Values from experiment

## C20H16F6N2 (P21/c, 90 K)
Measured results
unit cell: a = 7.637 Å, b = 15.587 Å, c = 16.449 Å

## C5H7 (P21/c, 220 K)
Measured results
unit cell: 9.38 Å³ per atom

## C3H2O2N3Cl (P21/c, 100 K)
Measured results
unit cell: 11.89 Å³ per atom

## ZnPH7C5NO4 (P21/c, 293 K)
Measured results
unit cell: 10.66 Å³ per atom

## GdFePO (P4/nmm, powder)
Measured results
unit cell: a = 3.861 Å, c = 8.123 Å

## Ba2Mg(BO3)2 (R-3m)
Measured results
unit cell: a = 5.343 Å, c = 16.52 Å

## La4Co4Pb (Pbam, orthorhombic La4Co4X type, 295.3 K)
Measured results
unit cell: a = 21.991 Å, b = 8.284 Å, c = 4.749 Å

## C3H2O3NF4 (P-1, 293 K)
Measured results
unit cell: 11.69 Å³ per atom

## NiH4SeO5 (P21/c)
Measured results
unit cell: 9.51 Å³ per atom

## La0.5Ba0.5CoO3 (Pm-3m, powder, cubic perovskite, 300 K)
Measured results
unit cell: a = 3.892 Å

## Cs4Zr3Se14 (C2/c, 153 K)
Measured results
unit cell: a = 22.826 Å, b = 8.841 Å, c = 14.278 Å

## MgWO4 (P2/c, powder)
Measured results
unit cell: a = 4.686 Å, b = 5.674 Å, c = 4.927 Å

## CeMn5Ni2O12 (Im-3, 295 K)
Measured results
unit cell: a = 7.371 Å

## LaNiO3 (R-3c)
Measured results
unit cell: a = 5.457 Å, c = 13.146 Å, 11.30 Å³ per atom

## Sm2TeO2 (I4/mmm)
Measured results
unit cell: a = 3.998 Å, c = 12.655 Å

## Nd2O3 (C2/m, powder)
Measured results
unit cell: a = 14.35 Å, b = 3.666 Å, c = 8.99 Å